Consider scandium sesquiselenide, which has a band gap of 2.13 eV. Consider NaZrCuSe3, which has a band gap of 1.0 eV. For molybdenum(IV) selenide (MoSe2), Eg = 1.1 eV. The valence and conduction bands of Li2MnSnSe4 are separated by about 2.03 eV. For Nd4Se3O4, the band gap is approximately 1.87 eV. Another example is Tl2GeSe3, with a band gap of about 1.7 eV. Se0.5Te0.5's band gap is 0.75 eV. Pb0.83Sn0.17Se is characterized by a band gap of 0.11 eV. CuGa0.75In0.25Se2 is a semiconductor whose band gap is around 1.46 eV. Cu2CeSe3 is a narrow-gap material with a band gap of 0.22 eV.